Measured properties

[experimental] PBrNF (Cmc21): unit cell = a = 12.514 Å, b = 10.144 Å, c = 7.987 Å, 21.12 Å³ per atom
[experimental] PdSn4 (Aea2, 298 K): unit cell = a = 6.389 Å, b = 6.441 Å, c = 11.446 Å
[experimental] Hf2Te2P (R-3m, powder): unit cell = a = 3.795 Å, c = 29.14 Å
[experimental] In0.106Sn0.72Pd3.176 (I4/mmm): unit cell = a = 4.074 Å, c = 7.53 Å
[experimental] InN (P63mc, powder, wurtzite, 295 K): unit cell = a = 3.538 Å, c = 5.704 Å
[experimental] Y2GaB13H10C4O29 (C2/c, 293 K): unit cell = 11.49 Å³ per atom
[experimental] HfAs (P63/mmc, powder): unit cell = a = 3.765 Å, c = 12.672 Å
[experimental] C4H7O8V (P-1): unit cell = 9.94 Å³ per atom
[experimental] SrP (P-62m): unit cell = a = 8.04 Å, c = 6.031 Å, 28.14 Å³ per atom
[experimental] FeAs2 (Pnnm): unit cell = a = 5.301 Å, b = 5.986 Å, c = 2.882 Å, 15.24 Å³ per atom
[experimental] RbV2PO11 (P212121, 293 K): unit cell = a = 7.188 Å, b = 10.329 Å, c = 12.362 Å, 15.30 Å³ per atom
[experimental] SmN (Fm-3m): unit cell = a = 5.028 Å, 15.89 Å³ per atom